{"formula": "C (Fd-3m): Phonon deformation potential p of diamond's zone-centre optical mode (omega0 = 1333 cm-1): change in the squared frequency per unit normal strain along the cube axis parallel to the vibration, with the other strains held fixed, in units of omega0^2. Tensile strain is positive, so the negative value means that tension softens the mode", "source": "lab-measured", "value [omega0^2 per unit strain]": -2.81}
{"formula": "InAs (F-43m): Phonon deformation potential q of the zone-centre TO phonon of InAs: change in squared frequency, in units of the unstrained omega0^2, per unit normal strain along one cube axis perpendicular to the direction of vibration. Tensile strain is positive, so the negative value means tension softens the mode. Under (001) biaxial strain the in-plane TO mode shifts by [(p+q)*e_inplane + q*e_001]/(2*omega0)", "source": "lab-measured", "value [omega0^2 per unit strain]": -2.623}